Some typical values of the energy gap are 1.2 eV for GdMnO3, 1.43 eV for AgMnO2, 1.21 eV for YMn2O5 and 0.31 eV for MnSb2Se4.